The band gap of Ce2Ni3Si5 is 0 eV, as it is metallic. The band gap of Ce2IrIn8 is 0 eV, as it is metallic. CeIn2Ni9 has no band gap: it is a metal. CeNi5 is a metal (E_g = 0 eV). For CeErS3, E_g = 1.3 eV. The accepted value for the band gap of CaCe2S4 is 2.15 eV.